compound & method & unit cell \\
\hline
Ti0.9375Ga0.0625O2 (I41/amd, nanostructure) & experiment & a = 3.78 Å, c = 9.44 Å \\